LiEuAsS₃ and lithium thiogermanate have band gaps of 2.0 and 4.13 eV, respectively.